B4.3C
Band-gap energy: 2.09 eV

Sr2Co(BO3)2
Band-gap energy: 3.5 eV

HfB
Band-gap energy: 0 eV

Sr2Mg(BO3)2
Band-gap energy: 7.21 eV

BaAlBO3F2
Band-gap energy: 7.52 eV

LuB2C2
Band-gap energy: 0 eV

BPS4
Band-gap energy: 3.3 eV

LaBS3
Band-gap energy: 3.18 eV

LuRh4B4
Band-gap energy: 0 eV

VB
Band-gap energy: 0 eV